SmMo6Se8 is a metal (E_g = 0 eV).

For palladium diselenide, E_g = 0.4 eV.

CsGaSe3 has a 2.17 eV band gap.

The accepted value for the band gap of thallium monoselenide (TlSe) is 0.74 eV.

TlSbSe2 is a semiconductor with a band gap of 0.82 eV.

For MnSb2Se4, E_g = 0.31 eV.

Li0.5Ag0.5GaSe2 is a semiconductor with a band gap of about 2.2 eV.

Take the band gap of Zn0.11Cd0.89Se to be around 1.82 eV.

The band gap of Ag8SiSe6 (0.97 eV) is narrower than that of NaSbSe2 (1.3 eV).